Bandgap
- Cs3Sb0.96Bi1.04Cl9: 2.83 eV
- Cs2HgSn3S8: 2.72 eV
- CsCdInTe3: 1.78 eV
- Cs2TiAg2S4: 2.44 eV